HgMg is a metal, with no band gap.

Mercury gallium sulfide has a 2.84 eV band gap.

CsHgYSe3 is characterized by a band gap of about 2.54 eV.

KHgC4 is a metallic conductor, and has no band gap.

Going from Hg3AsS4Br to Cs2HgSn3S8, the band gap rises from 2.43 eV to 2.72 eV.